Some typical values of the bandgap are 1.79 eV for Tl0.8In0.8Sn0.2Se2 and 2.92 eV for CsInSnS₄.